The valence and conduction bands of CsBe2BO3F2 are separated by 8.23 eV.

Cs2AgBr2I is a wide-gap material whose gap is around 3.53 eV.

Eg(CsTi0.5W1.5O6) = 3.5 eV.

The gap of CsZnDyTe3 is about 2.12 eV.

Cs2SnP2Se6 is known to have a gap of around 2.06 eV.

The valence and conduction bands of CsCdAuS2 are separated by approximately 3.06 eV.